Mg(ScS2)2 is known to have a bandgap of approximately 3.0 eV.

The bandgap of Hg3Mg5 is 0 eV, as it is metallic.

The accepted value for the bandgap of Sr3MgSi2O8 is 5.96 eV.

LaMg6Ga6S16 is known to have a bandgap of around 3.0 eV.

For MgAl2S4, $E_g$ = 4.14 eV.

With a bandgap of about 0.3 eV, Eu(MgBi)2 is a narrow-gap material.